Experimental results

Q: What linear thermal expansion coefficient has been measured for Ca5P3O12F (P63/m, powder, in the basal plane, 295 to 1173 K)?
A: 13.4 10⁻⁶/K.

Task: give the experimental result for Ga2O3 (C2/m, along a, 300 to 700 K).
Answer: linear thermal expansion coefficient 1.54 10⁻⁶/K

Task: give the experimental result for KClO4 (Pnma, along c, 298 K).
Answer: linear thermal expansion coefficient 43 10⁻⁶/K

Task: give the experimental result for Na3NpO4 (Fmmm, powder, 298 to 973 K).
Answer: linear thermal expansion coefficient 20 10⁻⁶/K

Task: give the experimental result for Ga2O3 (R-3c, film, along c, 273 K).
Answer: linear thermal expansion coefficient 8.338 10⁻⁶/K

Q: What linear thermal expansion coefficient has been measured for TaC (Fm-3m, as a mean over that range, from 296 to 1,273 K, by optical dilatometry, on a dense, pure sample)?
A: 6.25 10⁻⁶/K.

Task: give the experimental result for Sc0.75Zr0.25Al3 (Pm-3m, 298 to 1173 K).
Answer: linear thermal expansion coefficient 16 10⁻⁶/K

Task: give the experimental result for Na3H(SO4)2 (P21/c, powder, along c, 298 to 523 K).
Answer: linear thermal expansion coefficient 55 10⁻⁶/K